The band gap is 0.1 eV for InAs0.4Sb0.6, 0.2 eV for Sb2Os, 1.5 eV for Sm2Mn3Sb4S12, 1.5 eV for Ca6As1.01Sb0.99N2, 0 eV for NiMnSb, 1.7 eV for antimony selenoiodide (SbSeI), 1.68 eV for HgSb4S8, 0.16 eV for magnesium silver antimonide, 2.36 eV for Ca2Sb2O2S3 and 1.72 eV for silver antimony disulfide (AgSbS2).